Some typical values of the energy gap are 0.78 eV for TlTaS3, 3.5 eV for Mn4Ta2O9, 0 eV for TaGeSi, 0.26 eV for (TaSe4)2I, 2.35 eV for Rb6Ta4S25, 3.0 eV for Lu0.5Tb0.5VO4, 3.27 eV for terbium orthochromite (TbCrO3), 0.92 eV for Ba2TbBiO6, 2.44 eV for Tb4GaSbS9 and 2.67 eV for CsCdTbSe3.